BaPtSi₃ is a metallic conductor, and has no energy gap.

For Ba₂Pt₉B₆, the energy gap is zero.

For PtCoO₂, the energy gap is zero.

Mo₃Pt is a metallic conductor, and has no energy gap.

The valence and conduction bands of Cs₂PtBr₆ are separated by around 1.88 eV.

PtSn₄ is a metal, with no energy gap.